Measured properties

composition	static permittivity (lab-measured)
YTiTaO6 (Pbcn, 98% dense)	22.1
Ba5Ta4O15 (P-3m1, powder)	30.2